It takes about 2.48 eV to lift an electron across the band gap of PbSbO₂I. BaFe₂(PO₄)₂ is characterized by a band gap of 1.5 eV.